Experimental results

Researchers measured Ho5Co4Si14 (P21/c) and found that its unit cell is 16.06 Å³ per atom.

When ScCrO3 (Pnma, powder, 1.5 K) is measured, the unit cell is a = 5.361 Å, b = 7.385 Å, c = 5.03 Å.

When MgNi3C (Pm-3m, powder, 295 K) is measured, the unit cell is a = 3.811 Å.

When Pd3Si (Pnma) is measured, the unit cell is a = 5.735 Å, b = 7.555 Å, c = 5.26 Å.

Researchers measured Zn0.855Mg0.145O (P63mc) and found that its unit cell is a = 3.253 Å, c = 5.19 Å.

Researchers measured Ce3NiGe2 (Pnma) and found that its unit cell is a = 11.924 Å.

When Na2B4O11 (P21/c) is measured, the unit cell is 14.02 Å³ per atom.

When K2AgP (Cmcm) is measured, the unit cell is a = 9.813 Å, b = 7.694 Å, c = 5.964 Å, 28.14 Å³ per atom.